Energy gap
- In(PO3)3: 5.6 eV
- In2Au: 0 eV
- NaInS1.5Se0.5: 2.89 eV
- InAs0.76P0.24: 0.61 eV
- In2O3(ZnO)3: 2.6 eV
- In0.7Ga0.3As: 0.58 eV